Co(SiP)₃
Bandgap: 1.46 eV

cobalt(II) chromite
Bandgap: 2.5 eV

cobalt triphosphide
Bandgap: 0.43 eV

cobalt aluminide
Bandgap: 0 eV

U₃Sb₄Co₃
Bandgap: 0 eV

Co₃Sn₂S₂
Bandgap: 0 eV

cobalt disulfide (CoS₂)
Bandgap: 0 eV

La₂CoIrO₆
Bandgap: 0.26 eV

bismuth cobaltate (BiCoO₃)
Bandgap: 1.7 eV

KCo₂As₂
Bandgap: 0 eV